Take the forbidden gap of ZrS2 to be around 1.68 eV. ZrN is a metallic conductor, and has no forbidden gap. SnZr0.58Ti0.42Se3 is a semiconductor. Its forbidden gap is about 0.78 eV. For ZrV2O7, $E_g$ = 2.05 eV. ZrGe is a metallic conductor, and has no forbidden gap. ZrS is a metallic conductor, and has no forbidden gap.